The band-gap energy is 2.48 eV for PbSbO2I, 1.7 eV for Ba2PbO4, 1.4 eV for La2Co2Se2O3, 0.25 eV for Ti4O7, 2.0 eV for TbO2, 1.78 eV for DyMn2O5, 3.0 eV for BaZr0.84Fe0.16O3, 4.84 eV for RbH3(SeO3)2, 2.96 eV for V2Zn3O8 and 2.06 eV for Sr2FeNbO6.